Ce₃I(SiS₄)₂ is a semiconductor whose band gap is approximately 2.92 eV.

InCuSeS is a semiconductor with a band gap of about 1.2 eV.

How wide is the band gap in Pb₁₉As₂₆S₅₈? It's approximately 1.59 eV.

Er₃GaS₆ is a wide-gap material with a band gap of around 3.08 eV.